Some typical values of the forbidden gap are 0.2 eV for PbBi4Te7, 0.1 eV for YPdBi, 2.66 eV for DyV2BiO8, 2.5 eV for Bi2YO4Cl, 3.43 eV for SrBi2Nb2O9 and 2.61 eV for Na3BiO4.